{"formula": "MgO (Fm-3m, at room temperature, on a single crystal)", "source": "measured", "Young's modulus [GPa]": 310}